It takes 0.86 eV to lift an electron across the gap of barium manganese arsenide (BaMn₂As₂). Barium stannate is characterized by a gap of approximately 3.1 eV. BaMnSnS₄ possesses a gap of 1.9 eV. Another example is BaHf0.54Zr0.46S3, with a gap of 1.94 eV. The accepted value for the gap of BGSe is approximately 2.64 eV. BaSn₂S₅ is known to have a gap of 2.35 eV. Eg(Ba3Sn0.87Bi2.13Se8) = 0.79 eV. Barium borate (BaB₂O₄) has a 6.2 eV gap. How wide is the gap in Ba₂ThS₆? It's approximately 2.46 eV. Eg(barium sulphide (BaS)) = 3.8 eV.